Mercury chromium selenide is a semiconductor whose band gap is 0.84 eV. Hf2Se3S possesses a band gap of 1.35 eV. It takes 1.87 eV to lift an electron across the band gap of CuGaS0.5Se1.5. The band gap in CdIn2Se2S2 amounts to around 1.95 eV.